| Compound | Band gap (eV) |
|---|---|
| hafnium nickel stannide (HfNiSn) | 0.49 |
| BaHgSnS4 | 2.77 |